What is the bandgap of HoFe0.5Cr0.5O3? It is 1.94 eV. For Ho, the bandgap is zero.